The band-gap energy is 3.55 eV for TaAgSe2O7 and 7.8 eV for MgO.